compound, source, unit cell
Ba3SrTa2O9 (P63/m), measured, "a = 6.078 Å, c = 15.336 Å, 16.35 Å³ per atom"
Mg2Si (Fm-3m), measured, a = 6.338 Å
"SrLaFeRuO6 (Pnma, 300 K)", measured, a = 5.546 Å
HgBi2S4 (C2/m), measured, 25.32 Å³ per atom
InPH4O6 (Pbca), measured, "a = 8.842 Å, b = 10.187 Å, c = 10.327 Å, 9.69 Å³ per atom"
ZrCl2 (R3m), measured, "a = 3.382 Å, c = 19.38 Å, 21.33 Å³ per atom"
"ZnTe (F-43m, powder)", measured, a = 6.101 Å
Rb2WS4 (Pnma), measured, "a = 9.625 Å, b = 7.022 Å, c = 12.376 Å, 29.87 Å³ per atom"